Another example is LiIO₃, with a band gap of around 4.37 eV.

Consider Li₄P₂S₆, which has a band gap of 3.74 eV.

What is the band gap of Li₂In₂SiS₆? It is 3.61 eV.

Li₂In₂SiSe₆ has a 2.54 eV band gap.